Take the energy gap of KPAuSe3 to be around 1.93 eV. KH3(SeO3)2 is a wide-gap material. Its energy gap is 4.88 eV. How wide is the energy gap in KHgSbSe3? It's 1.85 eV. K0.8Fe1.6Se2 has a 0.5 eV energy gap. KHg2 has an energy gap of 0 eV. It is a metal. K3Sb (α) possesses an energy gap of approximately 1.1 eV.